Li2SnS3 has a band gap of 2.38 eV. For LiGaO2, Eg = 5.6 eV. Another example is Li4SnS4, with a band gap of about 3.54 eV. Li2CuMo2O8 and Li0.1Zn0.9Ge1.1Ga0.9N3 have band gaps of 1.54 and 3.1 eV, respectively. Li2WO4 is a wide-gap material whose band gap is 4.1 eV. LiMo6S8 is a metallic conductor, and has no band gap. How wide is the band gap in Li0.95Zn0.05Ge1.95Ga0.05N3? It's around 3.81 eV. Li2CdSiS4 is known to have a band gap of 3.76 eV. Eg(LiCoPO4) = 4.6 eV.